CsCdYSe₃ ($E_g$ = 2.54 eV) is a semiconductor.

The band gap of Y is 0 eV, as it is metallic.

The valence and conduction bands of AgYSiS₄ are separated by 3.18 eV.

Y₂O₃ ($E_g$ = 5.6 eV) is an insulator.

The band gap is 1.68 eV in Y₂NiMnO₆, against 0.28 eV in YMoB₄.